Some typical values of the forbidden gap are 2.49 eV for Zn0.83Cd0.17Se, 5.11 eV for KCdCO3F, 1.74 eV for Cd2P3I, 0.8 eV for CdGa4Sb4Te, 1.51 eV for Cd0.9766Zn0.0234Te, 2.58 eV for CdGaInS4, 2.16 eV for Cs2CdSn3Se8, 2.43 eV for Zn5CdSe6, 2.1 eV for ZnCdSe2 and 2.95 eV for Al2CdSe4.